The accepted value for the band gap of Cs3Bi2Br4.48Cl4.52 is 2.78 eV.

Another example is tritellurium dichloride (Te₃Cl₂), with a band gap of about 1.52 eV.

Iron(III) oxychloride and Cs₅Cu₃Cl₆I₂ have band gaps of 1.9 and 3.74 eV, respectively.

The conduction band of cadmium chloride (CdCl₂) lies 6.4 eV above its valence band.

How wide is the band gap in Bi₁₂O₁₅Cl₆? It's 2.54 eV.

The band gap of BaZn(TeO₃)Cl₂ is around 4.48 eV.

Cd₂P₃Cl is a semiconductor. Its band gap is 1.87 eV.

The band gap in Cs3Sb0.26Bi1.74Cl9 amounts to about 2.95 eV.

Rb₂CuCl₂Br₂ is a semiconductor. Its band gap is 1.88 eV.